Eg(Ba2Mn2Sb2O) = 0.59 eV.

Consider Sr2CdTeO6, which has a bandgap of 3.8 eV.